Band-gap energy
- Cu₂MnSnS₄: 1.59 eV
- Hf₃Fe(CuS₄)₂: 0.22 eV
- HgGaInS₄: 2.41 eV
- SmMo₆S₈: 0 eV
- LiBa₂GaS₄: 3.54 eV
- KGaSnS₄: 2.1 eV
- SnS0.8Se1.2: 1.53 eV
- VTa₃S₆: 0 eV
- BaHf0.331Zr0.669S3: 1.88 eV
- GaNb₄S₈: 0.13 eV